Values from experiment

composition	smallest direct gap (experimental) [eV]
Ag2Mo2O7 (P-1, diffuse reflectance)	2.71
Fe2O3 (R-3c, film, corundum, UV-Vis-IR absorption, 300 K)	2.2
AgBi(PSe3)2 (R-3, nanostructure, 55 nm, micro-photoluminescence, 300 K)	1.53
NbCu3Se4 (P-43m, powder, optical absorption)	2.45
SnS (Pnma, orthorhombic alpha)	1.5
SrTiO3 (Pm-3m, spectroscopic ellipsometry at room temperature)	3.85
SnS2 (P-3m1, optical measurement)	2.88
ZnAl0.9Ga1.1O4 (Fd-3m, film, spectroscopic ellipsometry)	5.72
NiWO4 (P2/c, nanostructure, UV-Vis-NIR absorbance)	3.0
AgCl (Fm-3m, roughly, at an unstated temperature, from the absorption edge)	5.1
Ga2NiS4 (P-3m1, direct absorption edge against temperature, 0 K)	1.71
Te2Mo (P63/mmc, room-temperature photoluminescence)	1.03
La0.92Bi1.08S3 (C2/m, monoclinic C2/m tunnel structure, UV-Vis diffuse reflectance, 300 K)	1.08
CeO2 (Fm-3m, powder, fluorite, diffuse reflectance)	3.37